Nb3Ag
Forbidden gap: 0 eV

AgCdAsS3
Forbidden gap: 2.2 eV

AgHgPS4
Forbidden gap: 2.63 eV

AgMg
Forbidden gap: 0 eV

Ag2SO4
Forbidden gap: 3.86 eV

AgBi3S5
Forbidden gap: 0.6 eV